Another example is Na2Ta4O11, with a bandgap of 4.3 eV.

Another example is Pr2Ru2O7, with a bandgap of around 0.25 eV.

BiOBr0.875I0.125 is known to have a bandgap of 2.0 eV.

SiO2 is an insulator. Its bandgap is 9.0 eV.

E_g(PbCO3) = 4.4 eV.

With a bandgap of about 2.8 eV, Ba3Sc1.5In0.5O5Cu2S2 is a semiconductor.